The conduction band of AgCdAsS3 lies about 2.2 eV above its valence band.

EuAuAs is a metal, with no bandgap.

Arsenic triiodide's bandgap is 2.08 eV.

Take the bandgap of Ga2.25As0.75Se2.25 to be about 1.7 eV.

The accepted value for the bandgap of CaAs3 is about 0.17 eV.

LaNi2AsN is a metallic conductor, and has no bandgap.